Take the bandgap of ZnGaTe2 to be 1.2 eV. Bismuth tellurium iodide (BiTeI) possesses a bandgap of around 0.38 eV. Consider SrGa2Te4, which has a bandgap of 0.93 eV. SnTe(PbSe)4 and indium sesquitelluride have bandgaps of 0.14 and 1.0 eV, respectively. Eg(Hg0.8Cd0.2Te) = 0.17 eV. The bandgap in diantimony tritelluride (Sb2Te3) amounts to 0.3 eV. It takes approximately 0.69 eV to lift an electron across the bandgap of ditellurium iodide (Te2I). With a bandgap of 2.01 eV, CsCdTmTe3 is a semiconductor. Palladium monotelluride (PdTe) has a bandgap of 0 eV. It is a metal.